The band gap in In8S2.82Te12.18 amounts to about 1.12 eV.

How wide is the band gap in Pb0.975Na0.025Se0.5S0.25Te0.25? It's around 0.28 eV.

What is the band gap of BaZn(TeO3)Cl2? It is 4.48 eV.

Tritellurium dichloride is a semiconductor with a band gap of 1.52 eV.

Sb2Se1.5Te1.5 ($E_g$ = 0.09 eV) is a narrow-gap material.

HgIn2Te4 is known to have a band gap of 0.86 eV.

What is the band gap of SnSe0.9Te0.1? It is 0.76 eV.

Zn3Ga2Te6 has a band gap of 1.53 eV.

$E_g$(gallium(III) telluride) = 1.1 eV.

It takes 0.16 eV to lift an electron across the band gap of Pb0.94Sn0.06Se0.94Te0.06.